Cs₂Sb₂Sn₃S₁₀ is a semiconductor. Its gap is around 2.34 eV.

The gap of Nb₆Sn₅ is 0 eV, as it is metallic.

With a gap of around 1.65 eV, La₂SnSe₅ is a semiconductor.

BaSn₃ has a gap of 0 eV. It is a metal.

BaSnS₂ has a 2.4 eV gap.

It takes 1.71 eV to lift an electron across the gap of SnS1.2Se0.8.